Another example is Tl2InGaTe4, with a gap of 0.88 eV.

For Ga0.51In0.49P, the gap is 1.9 eV.

Consider PbIn6Te10, which has a gap of about 1.08 eV.

With a gap of 0.64 eV, Ca5In2Sb6 is a semiconductor.